TaAgSe2O7 has a band gap of 3.55 eV. Sn3O4 exhibits a band gap of around 2.9 eV. Ho2O3 has a wider band gap (5.3 eV) than CaGdAlO4 (4.5 eV).